Ba₃In₂O₆ is a semiconductor whose band gap is about 2.8 eV. Consider Cd₁₂Ge₁₇B₈O₅₈, which has a band gap of around 4.27 eV. MgMoO₄ is known to have a band gap of 4.97 eV. For BiOF, the band gap is approximately 3.6 eV. Another example is BaTi(PO₄)₂, with a band gap of about 3.8 eV. It takes 3.1 eV to lift an electron across the band gap of ZnTiO₃.